CaPtAs is a metal ($E_g$ = 0 eV).

SrPt3P is a metal, with no band gap.

CePt is a metal ($E_g$ = 0 eV).

The band gap of UPt4Au is 0 eV, as it is metallic.

The band gap of GaPt is 0 eV, as it is metallic.

CePtSi2 is a metallic conductor, and has no band gap.

YPtIn is a metal ($E_g$ = 0 eV).

For UPt, the band gap is zero.

PtTi3 has a band gap of 0 eV. It is a metal.

Pt3Te4 is metallic, so its band gap is 0 eV.